Experimental results

## TaSe2 (P63/mmc)
Experimental results
unit cell: a = 3.44 Å

## CaFe2As2 (I4/mmm, tetragonal ThCr2Si2-type, 300 K)
Experimental results
unit cell: a = 3.88 Å, c = 11.74 Å

## YbZn2Sb2 (P-3m1)
Experimental results
unit cell: a = 4.45 Å, c = 7.43 Å

## LiOsO3 (R3c, powder, 10 K)
Experimental results
unit cell: a = 5.05 Å, c = 13.24 Å

## CuSb6H6C2S10N (P21/c, 298 K)
Experimental results
unit cell: 18.5 Å³ per atom

## Eu4Br6O (P63mc)
Experimental results
unit cell: c = 7.5 Å

## LiNiFeF6 (P42/mnm)
Experimental results
unit cell: a = 4.65 Å

## Ho2AlSi2 (Immm)
Experimental results
unit cell: a = 4.02 Å, b = 5.73 Å, c = 8.58 Å

## Nd2CuTe2S2O14 (P-1, 298 K)
Experimental results
unit cell: 14.1 Å³ per atom

## VZn3 (Pm-3m)
Experimental results
unit cell: a = 3.85 Å, 14.2 Å³ per atom

## Cd2Os2O7 (Fd-3m, pyrochlore, 180 K)
Experimental results
unit cell: a = 10.16 Å

## Re0.333W0.667O3 (P4/nmm, film)
Experimental results
unit cell: a = 5.3 Å, c = 3.75 Å

## Ca2NI (R-3m)
Experimental results
unit cell: a = 3.81 Å, c = 21.8 Å

## EuC2 (I4/mmm, powder)
Experimental results
unit cell: c = 6.64 Å

## FeSiO3 (Pbca, powder, 293 K)
Experimental results
unit cell: b = 18.39 Å

## Yb(Ni2P)2 (P42/mnm, powder)
Experimental results
unit cell: a = 7.06 Å, c = 3.59 Å

## Pr2MgSnO6 (P21/c, polycrystal, 293 K)
Experimental results
unit cell: b = 5.72 Å

## AgReO4 (I41/a, powder, 295 K)
Experimental results
unit cell: a = 5.38 Å, c = 11.8 Å

## NpAgSeO5 (P21/c, 193 K)
Experimental results
unit cell: 14.7 Å³ per atom

## Cr2GaC (P63/mmc, powder)
Experimental results
unit cell: a = 2.88 Å, c = 12.61 Å

## H6C2SeO2 (C2/c, 243 K)
Experimental results
unit cell: 10.2 Å³ per atom

## TiFe0.95Ni0.05 (Pm-3m)
Experimental results
unit cell: a = 2.98 Å

## AlPO4 (C2/c)
Experimental results
unit cell: 22.5 Å³ per atom

## C5H7NO2 (P-1, 100 K)
Experimental results
unit cell: 8.9 Å³ per atom

## Cr2CuS4 (Fd-3m)
Experimental results
unit cell: a = 9.82 Å, 16.9 Å³ per atom

## Cd2Re2O7 (Fd-3m, cubic pyrochlore)
Experimental results
unit cell: a = 10.22 Å

## N4H22RhC6Cl7 (C2/c, 123 K)
Experimental results
unit cell: 10.8 Å³ per atom

## YN (Fm-3m)
Experimental results
unit cell: a = 4.88 Å

## ZrPd2In (Fm-3m, polycrystal)
Experimental results
unit cell: a = 6.54 Å

## LaOsPO (P4/nmm)
Experimental results
unit cell: a = 4.05 Å, c = 8.41 Å

## As2O3 (P21/c)
Experimental results
unit cell: a = 4.55 Å, b = 13 Å

## CsCu2Br3 (Cmcm)
Experimental results
unit cell: a = 9.87 Å, b = 12.35 Å, c = 5.81 Å, 29.5 Å³ per atom